CuAl0.5Ga0.5O2 has a wider band gap (2.84 eV) than CsCuZrS3 (1.42 eV). Hf3Fe(CuS4)2 is a narrow-gap material. Its band gap is 0.22 eV. The band gap is 2.23 eV in LiCu3TiS4, against 2.04 eV in Ca2CuO2Cl2. Cu2BaSnSe4 ($E_g$ = 1.72 eV) is a semiconductor. The band gap of BaCu3GaS4 is about 2.2 eV. The accepted value for the band gap of CsCuS6 is around 2.2 eV. Consider Cu2V2O7, which has a band gap of around 2.2 eV. CuGe2P3 possesses a band gap of 0.9 eV.